RuGe is a narrow-gap material. Its band gap is about 0.15 eV. Sr₂MnGe₂O₇'s band gap is about 3.5 eV. Another example is Cu0.65Ga0.615Ge0.375S2, with a band gap of about 2.36 eV. Another example is Na₂ZnGe₂Se₆, with a band gap of about 2.36 eV. Another example is CuGe₂P₃, with a band gap of about 0.9 eV. The accepted value for the band gap of PbGa₂GeS₆ is 2.37 eV. Lanthanum digermanide (LaGe₂) has no band gap: it is a metal. The band gap in Ag₂ZnGeS₄ amounts to 2.5 eV. Eu₂ZnGe₂S₆O's band gap is approximately 2.35 eV. What is the band gap of Tl₂Ge₂S₅? It is around 2.6 eV.